| Compound | E_g (eV) |
|---|---|
| V₃N | 0 |
| SrTaO₂N | 2.1 |
| CaMgZnN₂ | 2.45 |
| CsTaN₂ | 2.2 |